Some typical values of the band-gap energy are 0.2 eV for Cd0.277Hg0.723Te, 1.8 eV for Hg2Ta2O7, 2.25 eV for Hg3S2I2, 2.9 eV for Cs2HgSe2, 0 eV for HgSn and 0.4 eV for Hg2GeTe4.